Reported measurements

compound & method & Young's modulus [GPa] \\
\hline
Ca4.85Ce0.02La0.02P3Si0.1O12F0.9Cl0.08 (P63/m) & experiment & 119 \\
Ta1.05Mn1.95 (P63/mmc) & experiment & 233.9 \\
Li4Mg (Im-3m, 298 K) & experiment & 17.8 \\
Ti2AlC (P63/mmc, polycrystal) & experiment & 277 \\
Mg3Sb1.5Bi0.49Te0.01 (P-3m1) & experiment & 36.58 \\
LaNi4.5Al0.5 (P6/mmm, 0 K) & experiment & 151.2 \\
Lu2O3 (Ia-3, powder) & experiment & 204 \\
SiO2 (P41212) & experiment & 65.2 \\
Fe2SiO4 (Pnma, 296 K) & experiment & 141 \\
FeRh (Pm-3m) & experiment & 170 \\
ZrN (Fm-3m) & experiment & 340 \\
Dy3NbO7 (Fm-3m, ceramic, defect fluorite, 300 K) & experiment & 201.8 \\
Ti3AlC2 (P63/mmc, polycrystal) & experiment & 260 \\
Ta2AlC (P63/mmc, polycrystal) & experiment & 292 \\
CrSi2 (P6222) & experiment & 354.6 \\
Cu6Sn5 (C2/c, polycrystal) & experiment & 124 \\
C (Fd-3m) & experiment & 1140 \\
Ru (P63/mmc) & experiment & 475.8 \\
Cr2AlC (P63/mmc, polycrystal) & experiment & 245 \\
In4Se3 (Pnnm) & experiment & 47 \\
Y2Si2O7 (C2/m) & experiment & 170 \\
HfC (Fm-3m) & experiment & 461 \\
AlNi (Pm-3m, polycrystal, 295 K) & experiment & 193 \\
Ti3SiC2 (P63/mmc, 298 K) & experiment & 322 \\
Cu6Sn5 (C2/c) & experiment & 130 \\
Cu2Ga0.01Ge0.99Se3 (Imm2) & experiment & 63.5 \\
Y (P63/mmc) & experiment & 63.2 \\
SnGe3Te4 (R3m) & experiment & 42.9 \\
Mo0.8165Ta0.1812W0.0017Ti0.0005 (Im-3m) & experiment & 260.1 \\
ZrTiO4 (Pbcn) & experiment & 161 \\
ZrC (Fm-3m) & experiment & 402 \\
Cu2Ga0.07Ge0.93Se3 (Imm2, 295 K) & experiment & 49.6 \\